Take the bandgap of nickel thiophosphate (NiPS3) to be 1.6 eV.

AgBi(PS3)2 is a semiconductor whose bandgap is 1.7 eV.

As0.7P0.3 has a 0.28 eV bandgap.

Ga1.04In0.96P2 possesses a bandgap of 1.9 eV.

FePS exhibits a bandgap of 0.25 eV.

How wide is the bandgap in FePSe3? It's 1.3 eV.

Eg(iron tetraphosphide) = 0.32 eV.

Consider CuGe2P3, which has a bandgap of approximately 0.9 eV.

MnP4 (C2/c) exhibits a bandgap of 0.28 eV.

With a bandgap of 0.8 eV, RuPAs is a semiconductor.